Laboratory data

- Mn3Si (Fm-3m): unit cell (experimental) a = 5.72 Å, 11.7 Å³ per atom
- Li5ReO6 (C2/m): unit cell (experimental) 8.7 Å³ per atom
- BaEuTi2O6 (Amm2, 100 K): unit cell (experimental) a = 3.96 Å, b = 5.61 Å, c = 5.6 Å
- GdAs (Fm-3m): unit cell (experimental) a = 5.86 Å
- Cs2Sn2O3 (Pnma): unit cell (experimental) a = 13.71 Å, b = 6.1 Å, c = 8.92 Å, 26.6 Å³ per atom
- B2Pb6SO12 (Pnma): unit cell (experimental) a = 6.49 Å, b = 11.64 Å, c = 17.9 Å, 16.1 Å³ per atom
- LiV2O4 (Fd-3m, powder, normal spinel): unit cell (experimental) a = 8.24 Å
- K4PbO4 (P-1): unit cell (experimental) a = 6.59 Å, b = 6.58 Å, c = 9.87 Å
- CeTl5Ni2N12O24 (Pn-3): unit cell (experimental) a = 10.55 Å, 13.3 Å³ per atom
- KCl (Fm-3m): unit cell (experimental) a = 6.29 Å, 31.2 Å³ per atom
- GdInAu2 (Fm-3m): unit cell (experimental) a = 6.94 Å
- Mo9Se11 (P63/m, 293 K): unit cell (experimental) a = 9.42 Å, c = 12.12 Å, 23.3 Å³ per atom